Table 8. Band gap of some solids
Material	$E_g$ (eV)
AlH3	3.72
Ca5Bi2(NH)2	0.94